Reported measurements

composition & method & magnetic order \\
\hline
GdCu2 (Imma, orthorhombic, distorted AlB2-type, 2 K) & experiment & antiferromagnetic \\
HoNiSi2 (Cmcm, of the Ho moments, by magnetic measurements, on a polycrystal, at low temperature, for Ho) & experiment & antiferromagnetic \\
CeRhSi3 (I4mm, tetragonal BaNiSn3-type) & experiment & antiferromagnetic \\
Ba2ErSbO6 (Fm-3m, down to 0.07 K, by neutron scattering and bulk measurements) & experiment & none \\
Ba3CoSb2O9 (P63/mmc, hexagonal 6H perovskite type) & experiment & antiferromagnetic \\
CaRuO3 (Pnma, down to millikelvin temperatures) & experiment & none \\
Sr2IrO4 (I41/acd, tetragonal layered perovskite, 4 K) & experiment & antiferromagnetic \\
KFeF3 (Pm-3m, in a G-type pattern, at low temperature) & experiment & antiferromagnetic \\